Rb2Ag2GeSe4's energy gap is about 1.83 eV.

NbSe2 is metallic, so its energy gap is 0 eV.

The energy gap is 2.46 eV in K4GeSe4, against 2.04 eV in Ga0.4In1.6Se3.

Going from Ba2InSbSe5 to Cs6Sn2Se4(PSe5)2, the energy gap rises from 1.92 eV to 2.09 eV.

How wide is the energy gap in Bi2TeSe2? It's approximately 0.25 eV.

How wide is the energy gap in CuInSe2? It's approximately 1.02 eV.

With an energy gap of 2.58 eV, YCuOSe is a semiconductor.

Hg3AsSe4Br possesses an energy gap of approximately 2.1 eV.